With a forbidden gap of 2.31 eV, LaCuOTe is a semiconductor. Take the forbidden gap of CuBr to be 2.99 eV. LaCu5 is a metal ($E_g$ = 0 eV). CuH3C4IN exhibits a forbidden gap of 2.28 eV.